{"formula": "Ba(BO2)2 (R3c, at 632.8 nm, 295 K): Stress-birefringence coefficient pi*23 = pi13 n_o^3 - pi33 n_e^3 = -2 d(n_o - n_e)/d(sigma_3), for uniaxial stress along [0001] and light along the in-plane X2 axis, at 632.8 nm and room temperature. Tensile stress is positive, so tension along c increases n_o - n_e", "source": "measured", "value [1e-12 m2/N]": -5.6}